Measured properties

Experiments find that IrS2 (Pnma, 298 K) has a formation enthalpy of -140 kJ/mol.
Experiment gives TlCu3S2 (C2/m, 298 K) a formation enthalpy of -159 kJ/mol.
Experiments find that HBO2 (Pnma, orthorhombic, form III, 298.15 K) has a formation enthalpy of -791 kJ/mol.
Experiment gives Cu2PHO5 (Pnnm, powder, 298.15 K) a formation enthalpy of -1380 kJ/mol.
Experiment gives Na2O (Fm-3m, 298.15 K) a formation enthalpy of -415 kJ/mol.
Experiments find that NaClO4 (Cmcm, powder, 298.15 K) has a formation enthalpy of -383 kJ/mol.
Experiments find that NbC (Fm-3m) has a formation enthalpy of -141 kJ/mol.
Experiments find that Ti3O5 (C2/m, 298 K) has a formation enthalpy of -2460 kJ/mol.
Experiment gives OsAl (Pm-3m, powder) a formation enthalpy of -77 kJ/mol.
Experiment gives LaN (Fm-3m, 298 K) a formation enthalpy of -303 kJ/mol.
Experiments find that Cs2NaLuCl6 (Fm-3m, ideal cryolite (elpasolite), cubic, 298 K) has a formation enthalpy of -2390 kJ/mol.
Experiment gives IrAl (Pm-3m, powder) a formation enthalpy of -186 kJ/mol.
Experiments find that LaZn2 (Imma, give or take 0.061, at 298 K, by solution calorimetry in tin) has a formation enthalpy of -101 kJ/mol.
Experiments find that Al2U (Fd-3m, give or take 0.035, at 293 K, by solution calorimetry) has a formation enthalpy of -93 kJ/mol.
Experiments find that KH (Fm-3m, powder, 298.15 K) has a formation enthalpy of -58 kJ/mol.
Experiments find that NaSb (P21/c, 298 K) has a formation enthalpy of -64 kJ/mol.
Experiment gives MgSb2O6 (P42/mnm, powder, bystromite (tetragonal), 298.15 K) a formation enthalpy of -1740 kJ/mol.
Experiments find that KHCO3 (P21/c, powder, 298.15 K) has a formation enthalpy of -964 kJ/mol.
Experiments find that ReO2 (Pbcn, at 298 K, by a solid-electrolyte electrochemical cell) has a formation enthalpy of -445 kJ/mol.
Experiment gives In0.7Pb0.3 (I4/mmm, 315 K) a formation enthalpy of 1.1 kJ/mol.
Experiments find that GdRh (Pm-3m, powder) has a formation enthalpy of -145 kJ/mol.
Experiment gives K2S (Fm-3m, powder, 298.15 K) a formation enthalpy of -381 kJ/mol.
Experiments find that CuSe2 (Pnnm, powder, 298.15 K) has a formation enthalpy of -43 kJ/mol.
Experiment gives SiO2 (Cc, 298.15 K) a formation enthalpy of -907 kJ/mol.
Experiments find that Y3Pd4 (R-3, powder) has a formation enthalpy of -650 kJ/mol.
Experiment gives Fe2SiO4 (Fd-3m, 298.15 K) a formation enthalpy of -1470 kJ/mol.
Experiments find that ThNi5 (P6/mmm) has a formation enthalpy of -209 kJ/mol.
Experiment gives Cs2NaPuCl6 (Fm-3m, ideal cryolite (elpasolite), cubic, 298 K) a formation enthalpy of -2290 kJ/mol.
Experiment gives CuFeO2 (R-3m, 298 K) a formation enthalpy of -513 kJ/mol.
Experiment gives UGa2 (P6/mmm, give or take 0.062, at 298 K, by liquid gallium solution calorimetry) a formation enthalpy of -121 kJ/mol.
Experiment gives NaHg (Cmcm, 291 K) a formation enthalpy of -46 kJ/mol.
Experiments find that Li2Ca (P63/mmc) has a formation enthalpy of -8.1 kJ/mol.